| formula | ordered moment [μB], lab-measured |
|---|---|
| LiFeW2O8 (C2/c, give or take 0.1, the amplitude of a nearly circular cycloid, at 5 K, by neutron diffraction, on a powder, for Fe) | 4.2 |
| NpNi2 (Fd-3m, powder, for Np, 5 K) | 1.2 |
| CeAgGe (P63mc, powder, for Ce) | 1.6 |
| NpAl3 (Pm-3m, polycrystal, for Np) | 1.3 |
| CeAuAl3 (I4mm, at 0.3 K, by neutron diffraction, on a powder, for Ce) | 1.05 |
| Tb2Cr2C3 (C2/m, powder, for Tb, 1.8 K) | 8.82 |
| EuCr2As2 (I4/mmm, give or take 0.4, by neutron diffraction, for Cr) | 1.7 |
| Ce3Ge6Pd20 (Fm-3m, on the 4a site, the only one that orders magnetically, at 0.05 K, by neutron scattering, for Ce) | 1.1 |
| Mn2FeMoO6 (R3, powder, for Fe, 10 K) | 3.4 |
| Mn3Si2Te6 (P-31c, for Mn, 4 K) | 4.2 |
| Sr2Mn2CuAs2O2 (I4/mmm, for Mn, 4 K) | 3.89 |
| Fe2O3 (R-3c, for Fe) | 4.6 |
| BaMnSbF (P4/nmm, at 4 K, by neutron diffraction, on a powder, for Mn) | 3.66 |
| CeSnPt (Pnma, the root mean square of a modulated moment, at 2 K, by neutron diffraction, on a single crystal, for Ce) | 0.84 |
| LaNb2CrClO7 (P4/mmm, powder, for Cr) | 3.7 |
| YbMnO3 (P63cm, at 1.5 K, by neutron diffraction, on a powder, for Mn) | 3.23 |